The band gap is 2.8 eV for WO2Cl2, 3.1 eV for Na2W4O13, 0 eV for Tc3W2, 0 eV for WP2, 1.35 eV for WS2 and 3.0 eV for Bi2W2O9.